Lanthanum lutetium oxide is an insulator whose forbidden gap is 5.6 eV.

Lanthanum titanium trioxide (LaTiO3) exhibits a forbidden gap of 0.2 eV.

For LaFS0.81Se0.19, E_g = 2.53 eV.

LaVSb3 is a metallic conductor, and has no forbidden gap.

La2Mn2Se2O3 has a forbidden gap of about 1.38 eV.

La4Sb3 is a metal, with no forbidden gap.